The band gap of Tm(FeGe)2 is 0 eV, as it is metallic.

The band gap of Tm(IO3)3 is 4.1 eV.

The valence and conduction bands of CeTmS3 are separated by 1.3 eV.

CdTm2S4's band gap is approximately 2.4 eV.